| Compound | Band gap (eV) |
|---|---|
| CsCuBr3 | 1.8 |
| GaCuO2 (Pna21) | 1.47 |
| Cu0.59Ga0.575Ge0.42S2 | 2.41 |
| CuGaS0.5Se1.5 | 1.87 |
| Cu2.05Mn0.98Sn0.99Se4 | 1.21 |
| Cu2HgGeS4 | 1.6 |